MnH11C5NO6 (Cc, roughly, by magnetometry) | experimental | Néel temperature 8.5 K
Mn2As2O7 (C2/m, by magnetic susceptibility) | experimental | Néel temperature 8.5 K
BaMn2P2 (I4/mmm, by magnetic susceptibility, on a single crystal) | experimental | Néel temperature 795 K
Ge2Pd2U (I4/mmm, by neutron diffraction, on a polycrystal) | experimental | Néel temperature 140 K
Ba2O7U2 (Imma, by magnetic susceptibility) | experimental | Néel temperature 19 K
HoB2C2 (P4/mbm, to an incommensurate magnetic phase, by ultrasonic measurement, on a single crystal) | experimental | Néel temperature 5.9 K
DyCoSn (Pnma, of the Dy moments, for Dy) | experimental | Néel temperature 10 K
DyNi2Si2 (I4/mmm, of the Dy moments, by specific heat and neutron diffraction, for Dy) | experimental | Néel temperature 6 K
Al3Np (Pm-3m, roughly, by neutron diffraction and Mössbauer spectroscopy, on a polycrystal) | experimental | Néel temperature 37 K
Sm (P63/mmc, in a phase that the substrate stabilises, by x-ray and neutron scattering, on thick films) | experimental | Néel temperature 25 K
Y(Fe2Si)2 (P42/mnm, by magnetic and heat-capacity measurements) | experimental | Néel temperature 76 K
EuMnO3 (Pnma, roughly, of the Mn moments, by heat capacity and magnetisation, on a single crystal, for Mn) | experimental | Néel temperature 51 K
YbCoC2 (Amm2, of the Yb moments, by magnetic susceptibility, on a polycrystal, for Yb) | experimental | Néel temperature 25.6 K
Nb12O29 (C2/m) | experimental | Néel temperature 12 K
SrV3O7 (Pnma) | experimental | Néel temperature 35 K
UBi (Fm-3m) | experimental | Néel temperature 285 K